Reported measurements

compound & method & value [%] \\
\hline
Al2O3 (R-3c): change in the fourth interlayer spacing (Al to O) of the Al-terminated (0001) surface, relative to the bulk spacing (negative is a contraction) & experiment & 20 \\
MoWS4 (P-6m2, nanostructure, 1 layer): Degree of alloying around W atoms in a monolayer of nominal Mo0.5W0.5S2 (58% W in the imaged area) cleaved from a crystal grown at 980 degC: the observed share of Mo among a W atom's six nearest metal neighbours, divided by the share for random mixing. 100% is random, less means clustering of like atoms, and more means a preference for Mo-W pairs. No ordered pattern was found & experiment & 100 \\
CrSb (P63/mmc): Approximate drop in unit-cell volume at the Néel temperature on cooling from the paramagnetic into the A-type antiferromagnetic state; positive means the ordered state is smaller & experiment & 0.2 \\
CaRuO3 (Pnma, film): Film-substrate lattice mismatch (negative means the film is under biaxial tension) at which the orthorhombic cell was found to have turned metrically tetragonal at room temperature, the ratio of its short axes falling from 1.0318 in bulk to 1.0004; one substrate, not a located threshold & experiment & -1.78 \\
Ti (P63/mmc, 1166 K): Decrease in electrical resistivity when hcp (alpha) Ti transforms to bcc (beta) Ti on heating through 1166 K, in percent of the hcp value (approximate; positive means bcc is lower) & experiment & 9 \\
Hf (P63/mmc, 2012 K): Decrease in electrical resistivity when hafnium (3.12 wt% Zr) transforms from hcp to bcc at 2012 K, in percent of the hcp value, both phases extrapolated to the transition (positive = bcc is lower; equal to 13.1 uOhm cm) & experiment & 7.9 \\
Fe (Im-3m, (110) face): Increase of the magnetization of the topmost atomic layer of Fe(110) relative to bulk Fe at room temperature (positive means enhanced; lower end of the reported range of about 36 to 40%) & experiment & 36 \\
AsS (C2/c): Approximate reduction of the unit-cell volume of beta-As4S4 between ambient pressure and 6.86 GPa of hydrostatic pressure, positive for shrinking, with no phase transition & experiment & 21 \\
Sm (R-3m, film): Expansion of the in-plane interatomic distance in the topmost layer of an Sm(0001) film relative to the bulk (positive = larger), from the 5×5 surface reconstruction seen at low temperature & experiment & 25 \\
CdS (P63mc): Volume decrease of CdS on changing from wurtzite to rocksalt, under shock loading along the c axis (transition at 31.5 kbar); positive means the rocksalt phase is denser. Loading along a gave 18% & experiment & 17 \\
AsS (P21/c, powder): Approximate difference in cell volume between beta-As4S4 (C2/c, the larger) and realgar (P21/c) where the two coexist, at 558-568 K & experiment & 0.9 \\
Pd (Fm-3m, (100) face, 150 K): Change of the spacing between the first and second atomic layers of clean, hydrogen-free Pd(001) at 150 K, relative to the bulk spacing (positive is expansion) & experiment & 0.2 \\